Some typical values of the gap are 2.11 eV for KSnAsS₅, 3.7 eV for KNb₃O₈, 2.25 eV for K₆Sb₁₂O₁₈(SbS₃)₂, 4.02 eV for KIO₃, 3.54 eV for K₂Ti₄O₉, 7.0 eV for KH₂PO₄, 1.72 eV for KEuSiS₄, 2.26 eV for K₂Cd₃Te₄, 1.75 eV for Cs1.96K0.04AgBiBr6 and 0 eV for K(NiSe)₂.